Some typical values of the forbidden gap are 1.55 eV for Cd0.9432Zn0.0568Te, 0.26 eV for Ca(ZnSb)2, 0.92 eV for zinc diarsenide, 3.67 eV for zinc sulfide (ZnS), 4.75 eV for zinc(II) iodide (ZnI2) and 3.68 eV for Zn3Pb3TeV2O14.